With a band gap of approximately 2.38 eV, Ce4Si3S12 is a semiconductor. Ag2In2SiSe6 is known to have a band gap of approximately 1.68 eV. Praseodymium monosilicide is metallic, so its band gap is 0 eV. TiSiRu2 exhibits a band gap of 0.24 eV. Fe5Si3 is a metal ($E_g$ = 0 eV). For Si4P4Ru, $E_g$ = 1.9 eV. Sr3SiO has a band gap of around 0.84 eV. The conduction band of BaSiN2 lies 4.1 eV above its valence band. Cerium monosilicide (CeSi) is a metallic conductor, and has no band gap. It takes about 1.17 eV to lift an electron across the band gap of Ba0.928Ca0.072Si2.